Measured properties

In the laboratory, La2CuO4 (Cmce, powder) shows a unit cell of a = 5.356 Å.

According to lab measurements, Cu2AsH12C4Cl5 (P21/c, 20 K) has a unit cell of 13.26 Å³ per atom.

In the laboratory, TiPd (Pm-3m) shows a unit cell of a = 3.18 Å, 16.08 Å³ per atom.

In the laboratory, CsIO2F2 (Pca21) shows a unit cell of a = 8.781 Å.

In the laboratory, K2NaBP2 (C2/m) shows a unit cell of 27.16 Å³ per atom.

According to lab measurements, Co3Mo3C (Fd-3m, powder, 295 K) has a unit cell of a = 11.058 Å.

According to lab measurements, La1.4Y0.6O3 (P-3m1) has a unit cell of a = 3.865 Å, c = 6.072 Å.

According to lab measurements, PbCrO4 (P21/c, powder, monazite-type monoclinic, P21/n setting, 300 K) has a unit cell of b = 7.41 Å, c = 6.779 Å.

According to lab measurements, Fe5Cu2P6O24 (P-1) has a unit cell of 10.98 Å³ per atom.

In the laboratory, C10H8Br2CdN2 (Pban, 120 K) shows a unit cell of a = 11.797 Å, b = 12.502 Å, c = 3.885 Å, 12.46 Å³ per atom.

According to lab measurements, Fe0.55Cr0.45Sb2 (Pnnm) has a unit cell of a = 5.938 Å, c = 3.215 Å.

In the laboratory, NaYbSe2 (R-3m, powder, phase I, rhombohedral, hexagonal axes) shows a unit cell of a = 4.054 Å, c = 20.746 Å.